Laboratory data

composition, source, value [degrees]
"PbS (Fm-3m, nanostructure): Primitive-cell rhombohedral angle of R3m-distorted PbS in 5.0 nm oleate-capped quantum dots (60 degrees in rocksalt; a smaller angle means stretching along [111], attributed to ligand-induced tensile stress)", measured, 59.5
"ZnO (P63mc, nanostructure): Position 2-theta of the wurtzite (101) X-ray reflection (Cu K-alpha) of ZnO with a nominal 1 wt% Hf, against 36.19 degrees for undoped ZnO; a lower angle means a wider plane spacing", measured, 36.12
"ZnO (P63mc, nanostructure): Position 2-theta of the wurtzite (101) X-ray reflection (Cu K-alpha) of ZnO with a nominal 5 wt% Hf, against 36.19 degrees for undoped ZnO; a lower angle means a wider plane spacing", measured, 36.04
"BiPd (Cmc21): Monoclinic angle of the low-temperature P21 form of BiPd (alpha), in the doubled pseudo-orthorhombic B21 cell that corresponds to the Cmc21 cell, where this angle is 90 degrees by symmetry", measured, 89.7
"LaScO3 (Pnma, powder, 295 K): ScO6 octahedral tilt angle, (180° - mean Sc-O-Sc angle)/2, with 60% of the La replaced by Y (up from 15.5° in LaScO3)", measured, 18.5
"SiO2 (P41212): Size of the added tilt of the SiO4 tetrahedra of alpha-cristobalite about their twofold <110> axis, from ambient pressure to 1.05 GPa hydrostatic pressure", measured, 4.5
ZrCu (Pm-3m): Monoclinic angle beta of the P21/m (B19') martensite formed by quenching CsCl-type CuZr (the corresponding angle is 90 degrees in the cubic parent), measured, 104.2
V2O3 (R-3c): Angle between the ordered V moment and the hexagonal c axis in the low-temperature antiferromagnetic state (monoclinically distorted); the moment lies perpendicular to a hexagonal a axis, measured, 71
"MoP2 (Cmc21): Monoclinic angle beta of MoP2 in the C2/m structure (OsGe2-type, Z = 4, cell with a = 8.7248 A and c = 7.4724 A) instead of the usual orthorhombic Cmc21; the value itself, not a difference", measured, 119.26